Bandgap
- Li2SnTeO6: 4.0 eV
- KMnCuTe2: 0.95 eV
- Pr2TeO2: 2.6 eV
- NaScTe2: 1.2 eV
- Cd5Te4Se: 1.43 eV
- HfGeTe4: 0.6 eV
- samarium(II) telluride (SmTe): 0.63 eV
- PbBi0.4Sb1.6Te4: 0.16 eV
- diantimony tritelluride (Sb2Te3): 0.3 eV
- zinc indium telluride: 1.4 eV